The band gap of Pd₂Si is 0 eV, as it is metallic.

Eg(Si) = 1.12 eV.

FeSi₄P₄'s band gap is 1.18 eV.

Ir₂Si₂Th has no band gap: it is a metal.

With a band gap of 1.83 eV, Ag₂BaSiSe₄ is a semiconductor.

For SrAlSiH, Eg = 0.63 eV.

What is the band gap of Ba₈Si₄₆? It has none, as it is a metal.

CaSiN₂ (orthorhombic)'s band gap is around 4.16 eV.

What is the band gap of YCo₉Si₄? It has none, as it is a metal.

The band gap of SiZr₃ is 0 eV, as it is metallic.